Experimental results

[lab-measured] CsTe2O5.82 (Fd-3m, 298 K): unit cell = a = 10.341 Å
[lab-measured] LaCrGe3 (P63/mmc, 295 K): unit cell = a = 6.2 Å, c = 5.766 Å
[lab-measured] Sr2B5H2O11 (C2): unit cell = 10.44 Å³ per atom
[lab-measured] Th0.9U0.1Ti2O6 (C2/m, doped, brannerite (monoclinic)): unit cell = a = 9.813 Å, b = 3.815 Å, c = 7.023 Å
[lab-measured] C12H36AgBiI12N4 (P-1, 100 K): unit cell = 14.88 Å³ per atom
[lab-measured] CeAl8Co2 (Pbam, 293 K): unit cell = a = 12.472 Å, b = 14.387 Å, c = 4.022 Å, 16.40 Å³ per atom
[lab-measured] V0.4Nb1.6SC (P63/mmc, 293 K): unit cell = a = 3.281 Å, c = 11.461 Å
[lab-measured] Zn2Ni21B20 (I4/mmm, 293 K): unit cell = a = 7.21 Å, c = 14.284 Å, 8.63 Å³ per atom